Table 3. Band gap of some solids
Material	$E_g$ (eV)
SrPd3O4	0.22
Pb2Pd(SeO3)2Cl2	1.96